Take the band gap of Cs2ZnGe3S8 to be approximately 3.32 eV.

Li2BaGeS4 is characterized by a band gap of 3.66 eV.

With a band gap of about 6.0 eV, Li2GeO3 is an insulator.

What is the band gap of V2GeN? It has none, as it is a metal.

Ge0.8Si0.2 has a 0.86 eV band gap.

Ba3S(GeOS3) is known to have a band gap of 3.63 eV.